It takes 2.11 eV to lift an electron across the band gap of KSnAsS5. For Ti3S, the band gap is zero. BaGa2SiS6 has a wider band gap (3.75 eV) than ZnS0.5Te0.5 (2.36 eV).